Pb2Ti4O9F2 has a band gap of 3.0 eV.

Take the band gap of CsPb2Cl3.57Br1.43 to be approximately 4.1 eV.